$E_g$(Sr(SbO3)2) = 5.0 eV.

SrTiN2 is known to have an energy gap of 1.63 eV.

Sr2V2Se3O13 is a semiconductor whose energy gap is 2.96 eV.

SrZnSnS4 exhibits an energy gap of 2.83 eV.

For Sr3AlSb3, the energy gap is about 0.7 eV.

$E_g$(Sr2ZnSn2OS6) = 3.52 eV.